Ba3Sc2Cu2Se2O5 (E_g = 3.09 eV) is a wide-gap material.

B12Sc is a metal (E_g = 0 eV).

Scandia (Sc2O3) is an insulator whose band gap is around 6.0 eV.

The band gap of Cs2NaScI6 is 3.1 eV.

The valence and conduction bands of ScCuCa0.03O2 are separated by around 3.9 eV.

Scandium orthoniobate (ScNbO4) is a wide-gap material. Its band gap is approximately 4.8 eV.